Cu2CdGeS3.2Se0.8
Band gap: 1.88 eV

BaCu2Ge0.3Sn0.7Se4
Band gap: 1.57 eV

LaS0.254Se0.746F
Band gap: 2.28 eV

Zn0.51Mn0.49Ga2Se4
Band gap: 2.38 eV

LaSbSe2O
Band gap: 1.0 eV

SeTh
Band gap: 0 eV